Table 8. Gap of some solids
Material	Eg (eV)
copper aluminum diselenide (CuAlSe2)	2.67
manganese aluminum germanide	0
PuAl2	0
BaAlGe	0